MgBi2O6
Band gap: 1.8 eV

BaCrO4
Band gap: 2.63 eV

Fe2TiO4
Band gap: 2.12 eV

MnCr2O4
Band gap: 2.5 eV

NdInO3
Band gap: 4.13 eV

DyVO4
Band gap: 3.72 eV

BiB2O4(OH)
Band gap: 4.28 eV

PrVO4
Band gap: 3.06 eV

Sr2Co(BO3)2
Band gap: 3.5 eV

NaSbO3
Band gap: 3.6 eV